BiBr0.5I0.5
Bandgap: 0.1 eV

BiSI
Bandgap: 1.63 eV

CsI
Bandgap: 6.2 eV

GeI₂
Bandgap: 2.59 eV

SbTeI
Bandgap: 1.28 eV

Cs2SnI5.28Br0.72
Bandgap: 1.29 eV